| Material | Band gap (eV) |
|---|---|
| diarsenic triselenide | 2.1 |
| Tl2In2SeS3 | 2.19 |
| cuprous selenide | 1.2 |
| antimony selenide bromide (SbSeBr) | 1.84 |